KB3P2S10 has a bandgap of around 3.49 eV.

The bandgap of antimony sulphoiodide (SbSI) (1.84 eV) is narrower than that of InGaS3 (2.73 eV).

BaGa2SiS6 is known to have a bandgap of 3.75 eV.